Band gap
- CuInS0.4Se1.6: 0.99 eV
- UPd2In: 0 eV